Laboratory data

Fe (Im-3m): Enthalpy of solution of Pt in bcc iron in the dilute limit, per Pt atom (negative means dissolving is exothermic; uncertainty 0.16 eV), derived from the Pt-Pt binding energy measured by Mössbauer spectroscopy and extrapolated to zero Pt content by measurement -> value -0.62 eV/atom
Cu (Fm-3m, 1350 K): Mixing enthalpy of disordered fcc Cu with 30 at.% Pd at 1350 K, per atom of alloy, relative to pure solid Cu and Pd (negative is exothermic) by measurement -> value -0.10581 eV/atom